| Compound | Band gap (eV) |
|---|---|
| (Al0.17Ga0.83)2O3 | 4.98 |
| samarium niobate (SmNbO₄) | 4.95 |
| YMn₂O₅ | 1.21 |
| manganese(II) oxide (MnO) | 3.6 |
| Sb₂PbO₆ | 3.54 |
| praseodymium orthochromite (PrCrO₃) | 3.2 |